Band gap
- Cs2Tl2Cl6: 2.5 eV
- CsSnCl2.7Br0.3: 2.71 eV
- Cs2SnCl4.86Br1.14: 4.03 eV
- CsSnCl1.5Br1.5: 2.26 eV
- CuAlCl4: 4.39 eV
- Cs2AgTlCl6: 1.96 eV
- LaCl3: 7.0 eV
- Cs3Sb0.96Bi1.04Cl9: 2.83 eV
- CsCl: 8.3 eV
- Hg3Te2Cl2: 2.63 eV